| Material | Band gap (eV) |
|---|---|
| InCuSnS4 | 1.52 |
| Sr2InO3CuS | 2.29 |
| InF3 | 8.2 |
| In2Ge2O7 | 4.43 |